## SnTe (Fm-3m): Melting temperature of rock-salt SnTe under a pressure of 12.0 ± 1.0 kbar (1.2 GPa), at the triple point where the liquid, the rock-salt phase and the high-pressure polymorph coexist (the temperature itself, ± 4 °C, not a shift)
Measured results
value: 844 degC

## CsCl (Pm-3m): Temperature at which CsCl changes from the CsCl-type structure (stable below) to the rocksalt structure (stable above) at ambient pressure
Measured results
value: 469 degC

## TiPd (Pmma): Martensite start temperature (cubic B2 to orthorhombic B19, on cooling) with 4 at.% Co in place of Pd (Ti50Pd46Co4), down from 527 degC in undoped TiPd
Measured results
value: 455 degC

## Ni4Mo (I4/m): Order-disorder critical temperature (ordered D1a to disordered fcc) of Ni4Mo with 2.08 wt.% Cr (2.6 at.%) added at a fixed Ni:Mo ratio of 4:1; lowered from 868 degC without Cr
Measured results
value: 825 degC

## Bi2Pt (P31m, powder): Temperature above which cubic pyrite-type (beta, Pa-3) PtBi2 has wholly transformed, on heating, into the high-temperature gamma phase (trigonal P31m, indexed as hexagonal). It marks the end of the transformation, not an equilibrium point: gamma peaks first appear at 260 degC
Measured results
value: 500 degC

## VO2 (P42/mnm, film): Monoclinic-to-rutile (insulator-to-metal) transition temperature on heating of VO2 with 1 at% La replacing V (undoped film: 79.9 degC)
Measured results
value: 76.1 degC

## TiH2 (I4/mmm): Temperature of the structural transition from tetragonal (bct, low-temperature) to cubic (fcc, high-temperature) TiH2 under a pressure of 8.7 GPa; pressure raises it from around room temperature at ambient pressure
Measured results
value: 200 degC

## TiPd (Pm-3m): Martensite finish temperature Mf of equiatomic TiPd: on cooling, the transformation from the cubic CsCl-type (B2) phase to orthorhombic B19 (Pmma) is complete
Measured results
value: 480 degC

## La (Fm-3m, polycrystal): Transition temperature of lanthanum between the fcc phase, stable below, and the bcc phase, stable above, at ambient pressure
Measured results
value: 868 degC

## VO2 (P42/mnm, film): Rutile-to-monoclinic (metal-to-insulator) transition temperature on cooling of VO2 with 5 at% La replacing V (undoped film: 57.1 degC)
Measured results
value: 55.2 degC

## LiTaO3 (R3c, polycrystal): Ferroelectric Curie temperature of Mg-doped LiTaO3 of nominal composition Li0.80Mg0.10TaO3 (each Mg replacing two Li); higher than the roughly 660 °C quoted for undoped stoichiometric LiTaO3
Measured results
value: 707 degC

## Ti (P6/mmm, polycrystal): Temperature at which metastable omega-phase Ti with 50.4 at.% Zr begins to revert to the alpha (hcp) phase on heating at 20 K/min at atmospheric pressure (complete at 470 degC); not an equilibrium temperature
Measured results
value: 425 degC

## TiPd (Pmma): Austenite finish temperature (orthorhombic B19 to cubic B2, on heating) with 5 at.% Hf in place of Ti (Ti45Pd50Hf5), down from 587 degC in undoped TiPd
Measured results
value: 505 degC

## Pt (Fm-3m): Approximate temperature below which the fcc Pt-Ir solid solution has a miscibility gap (phase separation into Pt-rich and Ir-rich fcc phases, not compound ordering), as reported by Raub and Plate. The gap is debated: later work saw no separation in alloys with 25-75 at.% Pt annealed for 1000 h at 1000 °C
Measured results
value: 977 degC

## Ti3Al (P63/mmc, polycrystal): Lower end of the 1125-1150 C bracket for the critical temperature of D019 chemical ordering (disordered hcp to alpha2) in Ti3Al with about 5 at% Nb; Nb-free Ti3Al falls in the same bracket
Measured results
value: 1125 degC

## Hf (P63/mmc): Temperature at which hcp (alpha) Hf transforms to bcc (beta) Hf on heating at ambient pressure; bcc is the stable phase above it
Measured results
value: 1742 degC

## CuPd (Pm-3m, nanostructure): Annealing temperature at which chemically disordered PdCu nanoparticles with 5 at.% Rh (Rh/Pd/Cu = 5/48/47) convert completely to the chemically ordered PdCu intermetallic. Undoped PdCu nanoparticles need 400 degC, so Rh raises it by 100 degC. This is a conversion temperature on annealing, not the equilibrium order-disorder temperature
Measured results
value: 500 degC

## AlFe3 (Fm-3m, polycrystal): D03-to-B2 chemical order-disorder temperature of Fe3Al with 5 at% Cu (of all atoms) replacing Fe (Fe70Cu5Al25), taken as the annealing temperature at which critical fluctuations of D03 order were seen. The alloy was fully D03-ordered at 559 degC
Measured results
value: 562 degC

## Cu3Au (Pm-3m): Drop in the chemical order-disorder (L12 to disordered fcc) transition temperature of Cu3Au on adding 1.3 at.% Al; a temperature difference, positive meaning lower than in Al-free Cu3Au (the site that Al takes is not stated)
Measured results
value: 40 degC

## SrSiO3 (C2/c): Minimum melting temperature of the continuous SrSiO3-CaSiO3 solid solution, reached at 44 wt% CaSiO3 (about 53% of Sr replaced by Ca); Ca lowers it from 1580 degC in pure SrSiO3
Measured results
value: 1474 degC

## BaTiO3 (P4mm): Ferroelectric Curie temperature (tetragonal to cubic) with a nominal 1, 3, 5 or 7% of Ba replaced by Y, the same for all four and down from 120 degC in undoped BaTiO3
Measured results
value: 115 degC

## CuAu (P4/mmm, polycrystal): Chemical ordering temperature (disordered fcc to tetragonal L1_0) of near-equiatomic AuCu with 5.6 at.% Ag, mostly in place of Cu (Au 51.1, Cu 43.3, Ag 5.6 at.%; about 11% of the Cu replaced): the temperature below which L1_0 order starts to form on continuous cooling, so an onset and not an equilibrium value
Measured results
value: 360 degC

## VO2 (P42/mnm, film): Rutile-to-monoclinic (metal-to-insulator) transition temperature on cooling of VO2 with 4 at% La replacing V (undoped film: 57.1 degC)
Measured results
value: 49.2 degC

## Sn (Fd-3m, polycrystal): Temperature up to which grey (diamond-cubic, alpha) tin alloyed with a nominal 0.6 wt% Si (about 2.5 at%) stays stable on heating before it turns into white (beta) tin; Si raises this temperature above that of pure grey tin (the value is the temperature itself, not the shift)
Measured results
value: 90 degC